CuZr2 is metallic, so its band gap is 0 eV.

The conduction band of Cu2O lies 2.1 eV above its valence band.

CuGe2P3 has a 0.9 eV band gap.

Cu3Sn is metallic, so its band gap is 0 eV.

CsCu2Br3 is characterized by a band gap of about 3.89 eV.

K2Cu2GeS4 possesses a band gap of approximately 2.3 eV.